Values from experiment

Na2ZnSiO4 (Pc) | experimental | unit cell a = 5.24 Å
ErSeF (P63/mmc, powder) | experimental | unit cell a = 4.07 Å, c = 17.6 Å
Li4Ge5O12 (P-1) | experimental | unit cell 9.9 Å³ per atom
Ca3Al2N4 (C2/c, 293 K) | experimental | unit cell 13.4 Å³ per atom
Ru2FeSn (Fm-3m, powder, 15 K) | experimental | unit cell a = 6.19 Å
ZnCu2GeTe4 (I-42m, powder) | experimental | unit cell a = 5.95 Å, c = 11.89 Å
CsV2O5 (P21/c) | experimental | unit cell 16.9 Å³ per atom
K3Bi(AsSe2)6 (P-3) | experimental | unit cell a = 9.75 Å, c = 7.65 Å
BH5C6O2F2 (P21/c, 100 K) | experimental | unit cell 10.0 Å³ per atom
C10H8CdI2N2 (Cmmm, 240 K) | experimental | unit cell a = 11.83 Å, b = 13.15 Å, c = 4.17 Å, 14.1 Å³ per atom
MgCr2O4 (I41/amd, powder, 10 K) | experimental | unit cell a = 5.9 Å, c = 8.32 Å
KNd(CO3)2 (Pmn21) | experimental | unit cell a = 9.73 Å, b = 6.46 Å, c = 8.56 Å
CrAs (Pnma, powder) | experimental | unit cell a = 5.65 Å, b = 3.46 Å, c = 6.21 Å
Na5Nd(WO4)4 (I41/a, 300 K) | experimental | unit cell a = 11.56 Å, c = 11.47 Å
LuNi4 (P3112) | experimental | unit cell a = 4.87 Å, c = 30.48 Å, 13.9 Å³ per atom
Zn2PtO4 (Fd-3m) | experimental | unit cell a = 8.55 Å